Bandgap
- ZrV2: 0 eV
- YVO3: 1.7 eV
- Ca5Mg4(VO4)6: 2.59 eV
- V6C5: 0 eV
- Ti0.997V0.003O2: 3.16 eV
- vanadium(IV) oxide (VO2): 0.65 eV
- V2AsC: 0 eV
- MoVC: 0 eV
- sodium metavanadate (NaVO3): 3.1 eV
- LiMgP0.83V0.17O4: 3.9 eV